NiC2(SN)2 (Eg = 2.5 eV) is a semiconductor. MoVC is metallic, so its forbidden gap is 0 eV.